Ca4Al2O6Fe2As2 is metallic, so its band gap is 0 eV.

CaZn2N2 is characterized by a band gap of 1.9 eV.

Consider LiCAF, which has a band gap of approximately 12.65 eV.

For calcium diantimonide (CaSb2), the band gap is zero.

What is the band gap of CaBi2? It has none, as it is a metal.

The conduction band of Ca2ZnN2 lies approximately 1.6 eV above its valence band.